RbSc(SeO3)2 possesses a band gap of 4.9 eV.

Consider AgAlP2Se6, which has a band gap of about 2.42 eV.